Table 7. Energy gap of some solids
Material	Eg (eV)
Hg₃Te₂I₂	1.93
holmium manganite	1.35
Cu₃HoS₃	1.65
HoMo₆Se₈	0
holmium orthovanadate (HoVO₄)	3.79
HoNi0.92Sb	0.15
holmium orthoferrite	2.07
HoNiSb	0.15
BiI0.3Br0.7	0.2
HgI₂ (tetragonal)	2.13